The band gap of Yb2S3 is 2.38 eV. YbAs is a metal ($E_g$ = 0 eV). YbB6 and NaYbS2 have band gaps of 0.3 and 2.7 eV, respectively.